YRu₂B₂C is a metal (Eg = 0 eV). For Ba₂YInTe₅, the bandgap is 1.36 eV.